For Dy4O4Se3, E_g = 1.32 eV. BaZn(SeO3)2 is a wide-gap material with a gap of 3.8 eV. E_g(Ag2SnSe3) = 0.81 eV. Cs2ZnSn3Se8 is known to have a gap of 2.12 eV. Cu3AsSe4 (I-42m) is a semiconductor whose gap is approximately 0.88 eV. It takes approximately 1.05 eV to lift an electron across the gap of CuCd2InSe4.